$E_g$(RhAsS) = 1.2 eV.

AgRhO₂ has a 1.7 eV band gap.

CeRhSi₃ is metallic, so its band gap is 0 eV.

URhGa is metallic, so its band gap is 0 eV.

LuRh₂ is a metallic conductor, and has no band gap.

CeRh₃ has no band gap: it is a metal.

The band gap of Ce₇Rh₃ is 0 eV, as it is metallic.

GeRh has no band gap: it is a metal.

What is the band gap of B₄Rh₄Sm? It has none, as it is a metal.

Pb₂Rh is a metal, with no band gap.